Band gap
- scandium(III) bromide: 3.5 eV
- ScV0.3P0.7O4: 3.94 eV